Tb4O4Se3 is known to have a band gap of 1.38 eV.

What is the band gap of Ga0.995B0.005Se? It is about 1.96 eV.

Copper indium selenide is a semiconductor whose band gap is about 1.02 eV.

The band gap of AgInGeSe4 is about 1.58 eV.